Band gap
- CeCuAl3: 0 eV
- CsCu2Br3: 3.89 eV